{"formula": "ZrN (Fm-3m, 2273 K): Solubility limit of oxygen on the nitrogen site of rock-salt ZrN at 2000 C: the largest x in single-phase ZrN1-xOx, taking both sublattices as full (a phase boundary, not an energy)", "source": "measured", "value [x in ZrN1-xOx]": 0.55}